Table 1. Band gap of some solids
Material	E_g (eV)
LaAgSb₂	0
Bi₃SbO₇	2.71
Bi0.3Sb1.7Te3	0.2
Cs₃Sb	1.6